composition, source, Curie-Weiss temperature [K]
"ZnCr2S4 (Fd-3m, from the magnetic susceptibility)", experimental, 7.9
"Ni2MnSn (Fm-3m, for Mn)", experimental, 356
"CaCu3Ge4O12 (Im-3, by a Curie–Weiss fit, on a polycrystal)", experimental, 14.2
"PrRh3C (Pm-3m, from the magnetic susceptibility, on a polycrystal)", experimental, -11
"Mn2As2O7 (C2/m, by magnetic susceptibility)", experimental, -28
"Gd2Be2GeO7 (P-421m, from a fit between 20 and 300 K, by magnetic susceptibility, on a powder)", experimental, -3.05
MnS (Fm-3m), experimental, -465
"EuIn2P2 (P63/mmc, in the basal plane, by magnetic susceptibility, on a single crystal)", experimental, 26
"LiMnPO4 (Pnma, give or take 5, from the magnetic susceptibility, on a single crystal)", experimental, -65
"Cr2Te3 (P-31c, in the basal plane, from the magnetic susceptibility, on a single crystal)", experimental, 183.1
"NiH4C6SN2Cl2 (Pmma, give or take 2, fitted above 150 K, from the magnetic susceptibility, on a powder)", experimental, 22
"MoOPO4 (P4/n, give or take 1, in the basal plane, from the magnetic susceptibility, on a single crystal)", experimental, -4